Laboratory data

ZnO (P63mc, film, 295 K): Room-temperature ferromagnetic saturation magnetisation of a ZnO film with 2% Sb, against 0.34 emu/cm3 for the undoped film (the authors ascribe it to Zn-vacancy defects, not to isolated Sb on the Zn site) | measured | value 0.2 emu/cm3
Mn2Sn (P63/mmc, polycrystal, 100 K): Net magnetization of ferro- or ferrimagnetic Mn2Sn at 100 K in 30 kOe (not fully saturated; density taken as 8.17 g/cm3), melt-spun ribbon annealed at 550 degC | measured | value 384 emu/cm3